How wide is the gap in Bi5O7I? It's around 2.59 eV.

What is the gap of Bi3Re3O11? It has none, as it is a metal.

The gap in Bi4B2O9 amounts to 3.02 eV.

BiPdSe is a metallic conductor, and has no gap.

Eg(BeGeN2) = 4.9 eV.

For ReBe22, the gap is zero.